Measured properties

Sn2P2S6 (Pc, monoclinic ferroelectric, point group m, 293 K) was studied experimentally, and its elastic constant C22 equals 29 GPa. As measured, CaFe(SiO3)2 (C2/c, 293 K) is found to have an elastic constant C22 of 176 GPa. Al2SiO5 (Pnma) was studied experimentally, and its elastic constant C22 equals 388 GPa. As measured, La2CuO4 (Cmce, orthorhombic) is found to have an elastic constant C22 of 266 GPa.